HfS₂ possesses a band gap of around 1.96 eV. HfRh₃ has no band gap: it is a metal. Consider CsHfCuS₃, which has a band gap of 1.7 eV. HfS0.8Se1.2 has a 1.54 eV band gap.